The conduction band of CdGa4Sb4Te lies around 0.8 eV above its valence band. Sn3Sb2 is metallic, so its bandgap is 0 eV. For La4InSbS9, the bandgap is around 2.07 eV. Going from thallium antimony sulfide to silver thioantimonite, the bandgap rises from 1.56 eV to 1.8 eV. Eg(Gd2FeSbO7) = 2.15 eV. Ba2InSbSe5 exhibits a bandgap of about 1.92 eV. TmNiSb's bandgap is approximately 0.26 eV. Cobalt sulfoantimonide (CoSbS) and Cu3SbSe3 have bandgaps of 0.69 and 0.95 eV, respectively.